Mg2Ge0.6Si0.4 is characterized by a band gap of around 0.75 eV. Cu2PbSiS4 (E_g = 1.69 eV) is a semiconductor.